What is the forbidden gap of niobium(V) iodide (NbI5)? It is 1.0 eV.

Take the forbidden gap of K7NbAs4 to be 1.8 eV.

With a forbidden gap of 4.35 eV, lanthanum orthoniobate is a wide-gap material.

Ag2Nb4O11 is a wide-gap material with a forbidden gap of 3.1 eV.